Table 8. Band gap of some solids
Material	E_g (eV)
SrEr2S4	3.54
MgEr2S4	2.38
erbium orthochromite	3.28
erbium(III) sulfide	2.58
ErPdSb	0.28
ErV2BiO8	2.63
erbium metal (Er)	0
EuCu2SnSe4	1.55
europium orthoniobate (EuNbO4)	4.73
KEuGeS4	1.71